The band gap of In3Ir is 0 eV, as it is metallic.

For Ba2InO3F, Eg = 4.28 eV.

Consider indium(II) sulfide, which has a band gap of about 1.9 eV.

Take the band gap of Eu3In2P4 to be 0.5 eV.

Indium(III) telluride (In2Te3) is a semiconductor whose band gap is around 1.0 eV.

Ba5In4Te4S7 has a 2.13 eV band gap.

For AgIn5Se8, the band gap is 1.1 eV.

The accepted value for the band gap of CuGa0.75In0.25Se2 is about 1.46 eV.

With a band gap of 1.6 eV, In4SnSe4 is a semiconductor.

Strontium indium oxide (SrIn2O4) (Eg = 3.6 eV) is a wide-gap material.